According to lab measurements, HfC0.967 (Fm-3m, 293 K) has a resistivity of 25 μΩ cm. According to lab measurements, BaBi3 (P4/mmm, 295 K) has a resistivity of 160 μΩ cm.